Hf₂Ge is metallic, so its gap is 0 eV. The gap in HfS0.4Se1.6 amounts to 1.35 eV. Hf₅Ge₃ is a metallic conductor, and has no gap. HfIrSi is metallic, so its gap is 0 eV. Consider NdHfO₂N, which has a gap of around 3.4 eV. The accepted value for the gap of Ba1.724H2.447Cl is 3.1 eV.